Values from experiment

compound, source, unit cell
"K2NaH5C6O7 (P-1, 300 K)", measured, 11.25 Å³ per atom
"H14C3SeN2O4 (P2/c, 120 K)", measured, 8.61 Å³ per atom
"PrCu3(RuO3)4 (Im-3, powder, 175 K)", measured, a = 7.457 Å
Ba6Na2Mn2Ru2O17 (P63/mmc), measured, "a = 5.832 Å, c = 29.531 Å, 15.00 Å³ per atom"
"TbN (Fm-3m, powder)", measured, a = 4.922 Å
"C6H20O4N4SCl2 (C2/c, 110 K)", measured, 9.13 Å³ per atom
Cd0.67Mn0.33Te (F-43m), measured, a = 6.45 Å
Nb2Se (C2/m), measured, "a = 13.992 Å, b = 3.422 Å, c = 9.283 Å"